| Material | E_g (eV) |
|---|---|
| Ru2YZn20 | 0 |
| YTiO3 | 1.0 |
| YCrB4 | 0.2 |
| Os2Y | 0 |
| YPtIn | 0 |
| AgY | 0 |